Going from magnesium silver antimonide (MgAgSb) to copper antimony disulfide, the energy gap rises from 0.16 eV to 1.5 eV.

Ba₂Mn₂Sb₂O is a semiconductor with an energy gap of around 0.59 eV.

Take the energy gap of Sb1.97Cr0.03Te3 to be 0.17 eV.